What is the energy gap of Na₂Ta₄O₁₁? It is 4.3 eV.

For Sr₅Ta₄O₁₅, $E_g$ = 4.75 eV.

ZnTa₂O₆ is characterized by an energy gap of around 4.36 eV.

Ta₃Pt has an energy gap of 0 eV. It is a metal.